| Crystal | Eg (eV) |
|---|---|
| VC0.5 | 0 |
| C8H6Cl2N2 | 3.8 |
| PrNi2B2C | 0 |
| CsPbCO3F | 4.15 |